When Cd0.9672Bi0.0416Se0.9912 (P63mc, film) is measured, the unit cell is a = 4.318 Å, c = 7.06 Å.
Researchers measured RbGd(WO4)2 (C2/c, 295 K) and found that its unit cell is a = 10.695 Å, b = 10.502 Å, c = 7.606 Å.
Researchers measured U2SiH4O10 (Fddd) and found that its unit cell is a = 8.334 Å, b = 11.212 Å, c = 18.668 Å, 12.83 Å³ per atom.
Researchers measured C18H12ClN3O3 (P-1, 293 K) and found that its unit cell is a = 5.882 Å, b = 7.542 Å, c = 18.054 Å.
Researchers measured Lu2FeAl4Ge2 (I4/mmm, polycrystal) and found that its unit cell is a = 4.097 Å.
When C9H11IO3 (P-1, 295 K) is measured, the unit cell is 10.49 Å³ per atom.
When CsK2HoP2O8 (P-3m1, 293 K) is measured, the unit cell is a = 5.66 Å, c = 8.096 Å, 16.04 Å³ per atom.
When C12H8Cl2FeO4S8 (P-1, 170 K) is measured, the unit cell is 14.22 Å³ per atom.
Researchers measured K2CoP4H12C2O14 (P-1, 100 K) and found that its unit cell is 10.55 Å³ per atom.
Researchers measured U5Re3C8 (P4/mbm) and found that its unit cell is a = 11.313 Å, c = 3.303 Å, 13.21 Å³ per atom.
Researchers measured Li2In2GeS6 (Cc, 296 K) and found that its unit cell is a = 12.165 Å, b = 7.084 Å, c = 12.131 Å.
When Er3Si3O10F (P21/c) is measured, the unit cell is 12.17 Å³ per atom.
When H2C3Br (P212121, 100 K) is measured, the unit cell is a = 4.041 Å, b = 12.806 Å, c = 25.996 Å, 14.01 Å³ per atom.
When Zr2Ag (I4/mmm, powder) is measured, the unit cell is a = 3.246 Å, c = 12.004 Å.
Researchers measured LiH (Fm-3m) and found that its unit cell is a = 4.027 Å, 8.16 Å³ per atom.
When Na4Rb6Tl13 (Im-3) is measured, the unit cell is a = 11.665 Å.